Values from experiment

composition, source, value [x 10^-4 (relative volume change)]
"Fe (Im-3m): Spontaneous volume magnetostriction of bcc Fe, (V ferromagnetic - V paramagnetic)/V paramagnetic, positive when ferromagnetic order expands the crystal; Richter and Lotter's value (published values disagree in size and sign)", experimental, 4